Table 5. Band gap of some solids
Material	Eg (eV)
KGd(WO₄)₂	4.3
RbSc(SeO₃)₂	4.9
Sr₂CdGe₂OS₆	3.13
ScVO₄	3.49